Table 4. Gap of some solids
Material	Eg (eV)
Cu1.10Ga1.09Ge0.91S4	2.49
FeGa2.724Al0.276	0.42
Ga1.8In0.2O3	4.36
Ga0.995B0.005Se	1.96